{"formula": "AlHO2 (Cmc21, 298.15 K)", "source": "experimental", "heat capacity [J/(mol K)]": 54.24}
{"formula": "Li2CO3 (C2/c, 298.15 K)", "source": "experimental", "heat capacity [J/(mol K)]": 99.12}
{"formula": "Ag2SO4 (Fddd, 298.15 K)", "source": "experimental", "heat capacity [J/(mol K)]": 131.4}
{"formula": "Ca3Al2Si3O12 (Ia-3d, 298.15 K)", "source": "experimental", "heat capacity [J/(mol K)]": 330.2}
{"formula": "Y (P63/mmc, 298.16 K)", "source": "experimental", "heat capacity [J/(mol K)]": 26.57}
{"formula": "C18H12 (P-1, 298.15 K)", "source": "experimental", "heat capacity [J/(mol K)]": 236.6}
{"formula": "Sb2Te3 (R-3m, 300 K)", "source": "experimental", "heat capacity [J/(mol K)]": 120}
{"formula": "KHF2 (I4/mcm, 298.15 K)", "source": "experimental", "heat capacity [J/(mol K)]": 76.92}